Ni4Mo is a metal ($E_g$ = 0 eV).

For CoNi2S4, the energy gap is zero.

TiNi2Sn has no energy gap: it is a metal.

Ni3TeO6 is a semiconductor. Its energy gap is 2.6 eV.

Ni0.5Zn0.5Fe2O4 is a semiconductor whose energy gap is 2.02 eV.

The energy gap of CeNiSi2 is 0 eV, as it is metallic.